Researchers measured Y3Cu3Sb4 (I-43d, subtracted, 300 K) and found that its thermal conductivity is 3.8 W/(m K).